Table 2. Forbidden gap of some solids
Material	$E_g$ (eV)
Ag2In2SiSe6	1.68
CuIn0.88Ga0.12Se2	1.02
Ba2YInTe5	1.36
InTe	0.22